The gap is 1.62 eV in Cu3TbS3, against 0.95 eV in CuInTe2. Cu2GeS1.2Se1.8 is a semiconductor with a gap of 1.26 eV. The valence and conduction bands of Cu2CdSnS4 are separated by 1.38 eV. The conduction band of CsCuPSe3 lies around 2.44 eV above its valence band. EuCuBi is a metal (Eg = 0 eV).